Some typical values of the gap are 4.5 eV for Ca₂InSbO₆, 1.6 eV for tricesium antimonide (Cs₃Sb), 0.28 eV for ErPdSb and 0.17 eV for cobalt diantimonide (CoSb₂).